Band gap
- La6Ni6P17: 0 eV
- TlNi2S2: 0 eV